For YbNi₄As₂, the band gap is zero. What is the band gap of SrNiSn₃? It has none, as it is a metal. La₇Ni₃ has no band gap: it is a metal. CsNiI₃ is a semiconductor whose band gap is approximately 1.47 eV.